composition	value (experimental) [J per mol of (Mn,Fe)3C]
Mn3C (Pnma, 1273 K): Gibbs energy of formation at 1273 K of (Mn,Fe)3C cementite from fcc Mn, fcc Fe and graphite, at the Mn3C end (no Fe) of a relation that is linear in the Fe fraction apart from ideal mixing entropy; negative is stable, and replacing Mn by Fe makes it less negative	-35790